Table 6. Bandgap of some solids
Material	$E_g$ (eV)
Y₄S₃(Si₂O₇)	3.6
Rh₂O₃ (I)	1.4
Bi₅O₇I	2.59
CaFeSeO (Pnma)	1.83
La(OH)SO₄	5.18
Na₃BiO₄	2.61
Bi₂InNbO₇	2.7
Sr₂CuO₃	1.5
KVO₃	3.1
CuAlGaO₄	1.87